Band-gap energy
- Gd₂Ti₂S₂O₅: 1.88 eV
- Gd₄O₄Se₃: 1.46 eV
- Gd₂S₃: 2.55 eV
- GdScS₃: 2.1 eV
- Nb₅Ge₃: 0 eV
- Ba₂Cr₄GeSe₁₀: 0.64 eV
- Cu0.635Ga0.62Ge0.375S2: 2.29 eV
- Na₈Eu₂(Ge₂S₆)₂: 2.15 eV
- Ti0.77Ge0.23O2: 3.03 eV
- AlGe₂: 0 eV